composition & method & value [GPa] \\
\hline
Sb2O3 (Pccn, powder, 300 K): Approximate pressure above which orthorhombic Pccn Sb2O3 (valentinite) transforms, on compression at room temperature, to a monoclinic phase assigned to P21/c; it reverts to Pccn on release of the pressure & experiment & 15 \\
CaSe (Fm-3m): Pressure at which rock-salt (B1) CaSe transforms to the CsCl (B2) structure on compression; the transition is first order and reversible with small hysteresis & experiment & 38 \\
Bi (Im-3m, Bi-III to Bi-V (body-centred cubic), 300 K): first appearance of Bi-V on compression from Bi-III & experiment & 8 \\
Rb (I41/amd, 300 K): Pressure at which rubidium, bcc at ambient pressure, reaches the I41/amd (tI4, Rb-V) structure on compression at 300 K. The change from bcc is not direct: bcc turns to fcc at 7.6 GPa, and I41/amd forms from the host-guest phase Rb-IV & experiment & 20.1 \\
Mg (P63/mmc): Pressure at which bcc Mg first appears on quasi-hydrostatic compression of an hcp Mg single crystal at room temperature (±2 GPa) & experiment & 56.6 \\
CeIrSi3 (I4mm, BaNiSn3-type tetragonal): critical pressure where antiferromagnetic order disappears (AFM to paramagnetic) & experiment & 2.25 \\
Rb2S (Fm-3m, powder, 295 K): Pressure at which the Ni2In-type phase (P63/mmc) of Rb2S starts to form on compression at room temperature, from the anticotunnite phase (Pnma) that has replaced the ambient antifluorite phase (Fm-3m) by 0.7 GPa; the change seems gradual, up to 4.5 GPa & experiment & 2.6 \\
(NH4)2PtI6 (P4/mnc, powder, tetragonal to monoclinic): P4/mnc to C2/c on compression & experiment & 4.7 \\
NbOI2 (C2, ferroelectric (C2) to paraelectric (C2/m)): FE to PE, completion of transition on compression & experiment & 6 \\
LaAlO3 (R-3c, rhombohedral perovskite to cubic perovskite): rhombohedral R-3c to cubic, second order, from vanishing superstructure intensity & experiment & 14.8 \\
Sb7Mo3 (Im-3m, polycrystal, 293 K): Zero-pressure bulk modulus K0 = -V dP/dV of cubic Mo3Sb7 at room temperature, from a Birch-Murnaghan fit (K0' = 6.2) of cell volume against pressure up to 13.6 GPa; positive means the cell contracts as pressure rises & experiment & 126.4 \\
Fe3P (I-4, polycrystal): Pressure (diamond anvil cell compression, not uniaxial stress) at which the main collapse of the ordered Fe moment begins at room temperature; most of the magnetism is lost between this pressure and 24.8 GPa & experiment & 21.5 \\
ZrO2 (P42/nmc, nanostructure, 295 K): Pressure at which the continuous change of tetragonal ZrO2 to the cubic fluorite structure appears complete (tetragonal distortion gone) on compression at room temperature & experiment & 30 \\
Ag (Fm-3m): Zero-pressure bulk modulus K0 = -V dP/dV of fcc Ag (volume shrinks under pressure), from a Vinet fit to room-temperature X-ray volumes up to 165 GPa, with V0 = 17.051 A^3 per atom and K0' = 6.19 & experiment & 99 \\
AsS (P21/c): Zero-pressure bulk modulus, -V dP/dV, of realgar from the shrinking of its cell under hydrostatic pressure (not shear) up to 5.40 GPa, with pressure derivative 8.7 & experiment & 10.5 \\
In2Ge2O7 (C2/m, powder): Pressure above which thortveitite-type In2Ge2O7 transforms on compression from monoclinic C2/m to another monoclinic phase, P21/c, as seen by X-ray diffraction; reported as irreversible & experiment & 6.6 \\
Bi (R-3m, polycrystal): Pressure at which bcc Bi (Bi-V) appears on static compression in argon at room temperature; it forms from the intermediate host-guest phase Bi-III, not directly from R-3m Bi & experiment & 7.74 \\
RbFe(MoO4)2 (P-3m1, powder): Approximate applied pressure (all-round compression, not uniaxial stress) at which the trigonal P-3m1 crystal gradually transforms to a monoclinic C2/c phase, by way of an intermediate P-3 phase & experiment & 1 \\
BaClF (P4/nmm, powder, 295 K): Zero-pressure bulk modulus, -dP/dlnV (positive: the cell shrinks under pressure), from a Murnaghan fit of cell volume against pressure up to about 21 GPa at room temperature, with dB/dP = 5.2; uncertainty 3 GPa & experiment & 45 \\
Al2SiO5 (Pnnm): Zero-pressure axial modulus of andalusite's c axis (5.556 A, Pnnm) under hydrostatic pressure up to 9.8 GPa, from a Birch-Murnaghan fit to c cubed, so that the linear compressibility -dln(c)/dP is 1/(3 x this value) & experiment & 236 \\
SiC (F-43m, powder, 300 K): Bulk modulus of the high-pressure rocksalt (B1) phase of SiC, extrapolated to zero pressure from 300 K compression data (third-order Birch-Murnaghan fit, K0' = 3.1, V0 = 66.3 A^3 per cell); it is higher than the 224 GPa found for zinc blende SiC in the same study & experiment & 323 \\
As (Cmce): Pressure at which orthorhombic black arsenic begins to transform to rhombohedral gray arsenic on compression at room temperature; the two coexist up to 4.09 GPa and the change is complete at 4.92 GPa & experiment & 1.51 \\
LiIn (Fd-3m, powder): Pressure at which LiIn transforms, on compression with thermal annealing, from the ambient NaTl-type (Fd-3m) phase to the CsCl-type (beta-brass) phase; CsCl type is the stable form above this pressure (uncertainty 1 GPa) & experiment & 11 \\
Cd2Os2O7 (Fd-3m, pyrochlore, 4 K): all-in-all-out AFM Fd-3m to spin-disordered F-43m, continuous; from power-law fit of magnetic intensity & experiment & 35.8 \\